Another example is Li₂Ga₂GeS₆, with a band gap of 3.51 eV. ZnCaOS exhibits a band gap of around 3.7 eV. The valence and conduction bands of Tl₂Au₄S₃ are separated by 1.63 eV. PbSnS₃ is a semiconductor. Its band gap is around 1.05 eV. Gd₂Ti₂S₂O₅ has a 1.88 eV band gap. The band gap in CaFeOS amounts to 1.43 eV.